OsW
Bandgap: 0 eV

CsTi0.5W1.5O6
Bandgap: 3.5 eV